Values from experiment

By experiment, one obtains for Tm5Co4Si14 (P21/c, 293 K) a unit cell of 15.85 Å³ per atom. By experiment, one obtains for CaMgSi2O6 (C2/c, monoclinic clinopyroxene, 300 K) a unit cell of b = 8.922 Å. Measurements on C6H18PON3 (P21/m, 163 K) yield a unit cell of 8.64 Å³ per atom. By experiment, one obtains for HfNCl (R-3m, powder) a unit cell of c = 27.7 Å. By experiment, one obtains for InBO3 (R-3c) a unit cell of a = 4.818 Å, c = 15.429 Å. Measurements on C7H4N2O2S2 (P-1, 298 K) yield a unit cell of 13.11 Å³ per atom. By experiment, one obtains for Y2Ge2O7 (P43212, 295 K) a unit cell of a = 6.802 Å, c = 12.376 Å, 13.01 Å³ per atom. By experiment, one obtains for Mn1.5Fe1.5P (Pmmm, orthorhombic, 300 K) a unit cell of a = 8.946 Å, b = 8.008 Å, c = 4.337 Å. By experiment, one obtains for HoTaO4 (P2/c, powder, 300 K) a unit cell of c = 5.301 Å. By experiment, one obtains for YOF (R-3m, powder) a unit cell of a = 3.797 Å, c = 18.89 Å. By experiment, one obtains for Na3Si17 (Fd-3m) a unit cell of a = 14.717 Å. Measurements on As2H16C3N2O8 (C2/c, 293 K) yield a unit cell of 8.55 Å³ per atom. By experiment, one obtains for Zn0.9931Sn0.0069O (P63mc, nanostructure) a unit cell of a = 3.24 Å, c = 5.198 Å. By experiment, one obtains for Cs2NaPuCl6 (Fm-3m, powder) a unit cell of a = 10.889 Å. Measurements on NbO2F (Pm-3m) yield a unit cell of a = 3.905 Å. Measurements on ZnInCuSe3 (F-43m) yield a unit cell of a = 5.75 Å. By experiment, one obtains for InAs0.7P0.3 (F-43m, 300 K) a unit cell of a = 6.005 Å. By experiment, one obtains for Li2TeS3 (P21/c, 293 K) a unit cell of b = 11.559 Å. Measurements on C5H7 (Fdd2, 120 K) yield a unit cell of a = 13.556 Å, b = 15.931 Å, c = 7.756 Å, 8.72 Å³ per atom. By experiment, one obtains for NbP2S8 (Cmce) a unit cell of a = 20.175 Å, b = 11.569 Å, c = 9.656 Å, 25.61 Å³ per atom. Measurements on SrCu2Si2 (I4/mmm) yield a unit cell of a = 4.2 Å. Measurements on FeP2NO7 (P21/c, 300 K) yield a unit cell of 13.61 Å³ per atom. By experiment, one obtains for Na2CaP4O12 (P4/nbm) a unit cell of a = 9.568 Å, c = 4.909 Å, 11.83 Å³ per atom. Measurements on Ca5Ge3O11 (P-1) yield a unit cell of 13.60 Å³ per atom.